For Bi2ClIO2, the band gap is 1.86 eV.

Fe(IO3)3 has a band gap of about 2.1 eV.

The band gap in CsSnI2Br amounts to 1.4 eV.

Cs3Sb2I9 possesses a band gap of around 2.04 eV.